The band-gap energy is 2.22 eV for ThSO, 2.07 eV for La4InSbS9, 3.24 eV for Cs2InP2S7 and 0 eV for Na3Cu4S4.